Task: give the experimental result for MgGeN2 (Pna21, film, optical transmittance).
Answer: band gap 4.28 eV

Task: give the experimental result for LiNbRu0.000044O3 (R3c, optical absorption, 295 K).
Answer: band gap 3.84 eV